BaSe3
Energy gap: 1.6 eV

MgGa2Se4 (I-4)
Energy gap: 2.96 eV